SnC2(SN)2 is a wide-gap material with a band gap of around 3.37 eV.

Tin(IV) nitride is characterized by a band gap of approximately 1.55 eV.

Consider magnesium silicon nitride (MgSiN2), which has a band gap of 5.6 eV.

With a band gap of 5.96 eV, BN (hexagonal) is an insulator.

The band gap of Mg2PN3 is approximately 5.0 eV.

Take the band gap of trititanium tetranitride to be about 0.93 eV.

Y3Si5N9O has a wider band gap (4.0 eV) than Mn3As2H26S8N10 (2.46 eV).

LaCo2AsN is metallic, so its band gap is 0 eV.

The band gap in lanthanum tantalum oxynitride amounts to about 2.0 eV.